formula & method & value [GPa] \\
\hline
H4NF (P63mc, powder, 295 K): Pressure above which wurtzite NH4F (phase I) transforms on compression to phase II at room temperature, marked by the sudden loss of its 238 cm-1 Raman lattice mode & experiment & 0.4 \\
CdTe (Fm-3m, rock-salt to Cmcm, 300 K): rock-salt to Cmcm transition on compression & experiment & 10 \\
SmVO4 (I41/amd, powder, zircon-type to scheelite-type): zircon to scheelite transition from earlier Raman work & experiment & 6.5 \\
InAs (F-43m, powder): Pressure at which InAs transforms from zinc blende to the metallic rocksalt phase on increasing pressure (uncertainty 0.2 GPa) & experiment & 7 \\
Hf (P63/mmc, 295 K): Pressure at which hcp (alpha) Hf begins to transform to the omega phase on compression at room temperature, in a neon medium & experiment & 50.6 \\
CaH2 (Pnma, 295 K): Approximate pressure at which CaH2 starts to transform from Pnma (cotunnite) to hexagonal P63/mmc on compression at room temperature & experiment & 15 \\
Sn (Im-3m, polycrystal, 295 K): Pressure above which Sn is single-phase bcc on compression at room temperature, the coexisting body-centred orthorhombic phase having vanished; bcc persists to the highest pressure reached, 108.9 GPa & experiment & 73.1 \\
Fe (Im-3m, 300 K): Elastic constant C11 of iron after the change from bcc to hcp (epsilon), under 33 GPa of pressure at 300 K; the value for the hcp phase itself, not a difference & experiment & 605 \\
Zr (P63/mmc, along a): Linear modulus of the a axis of hcp Zr under hydrostatic pressure, -a dP/da at zero pressure (positive: a shrinks on compression), heavily cold-rolled sample & experiment & 294.2 \\
TiSe2 (P-3m1, 1T, CDW to non-CDW): suppression of CDW order at low temperature, from jump of quantum oscillation frequencies & experiment & 4.8 \\
ZnF2 (P42/mnm): Pressure at which rutile-type ZnF2 transforms on compression to the orthorhombic CaCl2-type structure (second-order ferroelastic transition tied to the soft B1g Raman mode), approximate & experiment & 4.5 \\
P (P2/c, monoclinic (Hittorf)): monoclinic to rhombohedral & experiment & 8.5 \\
Gd2O3 (Ia-3): Pressure at which cubic (Ia-3) Gd2O3 begins to transform irreversibly to the hexagonal A-type (P-3m1) phase on compression; the transformation spans 7.0 to 15 GPa & experiment & 7 \\
LaCo5 (P6/mmm, powder, 295 K): Pressure at which the c axis shows an anomalous extra contraction (isostructural collapse, symmetry unchanged, a axis smooth) on compression at room temperature & experiment & 10 \\
CrOCl (Pmmn, orthorhombic Pmmn to c-unique monoclinic P112/n, 35 K): phase I to phase VI, from critical fit of angle gamma & experiment & 4.4 \\
In2Au (Fm-3m): Approximate pressure at which the measured pressure-volume curve of fluorite-type AuIn2 shows an anomaly on compression, with no change of crystal structure & experiment & 2.7 \\